The band gap is 2.6 eV in Si6O3H6, against 2.5 eV in C14H14N2O2. Cu6Si6O24H12 has a 3.8 eV band gap. Another example is LiH3(SeO3)2, with a band gap of 4.9 eV.